Experimental results

| formula | unit cell, lab-measured |
|---|---|
| Ag2P2PdO7 (C2/c, 293 K) | 13.7 Å³ per atom |
| CeZnSbO (P4/nmm, powder, 293 K) | a = 4.2 Å, c = 9.47 Å |